With a gap of around 3.43 eV, LiMgVO4 is a wide-gap material.

Thallium vanadium sulfide (Eg = 1.8 eV) is a semiconductor.

HfV2Ga4 is a metal, with no gap.

V5Al8 is metallic, so its gap is 0 eV.

Al10V has a gap of 0 eV. It is a metal.

The conduction band of tricalcium divanadate lies around 3.55 eV above its valence band.

How wide is the gap in strontium pyrovanadate (Sr2V2O7)? It's approximately 2.97 eV.

Lu0.5Yb0.5VO4 is characterized by a gap of 3.66 eV.

Take the gap of ScV0.5P0.5O4 to be around 3.46 eV.

The gap in lutetium vanadate amounts to around 3.8 eV.